Some typical values of the energy gap are 5.01 eV for Be0.6Zn0.4O, 0 eV for Be22Mo, 8.23 eV for CsBe2BO3F2 and 0 eV for beryllium (Be).